Na₃Cu₄S₄ has no forbidden gap: it is a metal.

The forbidden gap of Cu₂SrGeS₄ is about 2.8 eV.

Sr₂ZnCu₂(SeO)₂ has a forbidden gap of 2.16 eV.

With a forbidden gap of 3.17 eV, Ti0.995Cu0.005O2 is a wide-gap material.